KSnAsS5 is known to have a gap of approximately 2.11 eV.

Eg(KInSn2S6) = 2.17 eV.